CsCdTbSe3
Energy gap: 2.67 eV

Cu3Cd2In3S8
Energy gap: 1.43 eV

Cd0.9Zn0.1Te
Energy gap: 1.57 eV

ZnCd3O4
Energy gap: 2.8 eV

Cd2P2Se6
Energy gap: 2.28 eV

Cd3PCl3
Energy gap: 2.7 eV

CdTe
Energy gap: 1.48 eV

CdMoTeO6
Energy gap: 3.59 eV

Li2CdSnS4
Energy gap: 3.26 eV

CdFe2O4
Energy gap: 2.3 eV